For NaZrCuSe3, $E_g$ = 1.0 eV. NaZrCuS3 has a 1.4 eV band gap.